Measured properties

## SnS2 (P-3m1, along c): Zero-pressure linear compressibility of SnS2 along c (across the layers), -(1/c)(dc/dP), from an equation-of-state fit to hydrostatic data below 9.5 GPa; positive means c shrinks under pressure
Measured results
value: 3.17 10^-2 GPa^-1